Some typical values of the bandgap are 1.11 eV for Li₃SrMnN₃, 3.83 eV for Sr₂GaSbO₆, 3.6 eV for SrIn₂O₄, 3.97 eV for Sr0.98Ba0.02SnO3, 0 eV for SrNiSn₃ and 4.16 eV for SrSnO₃.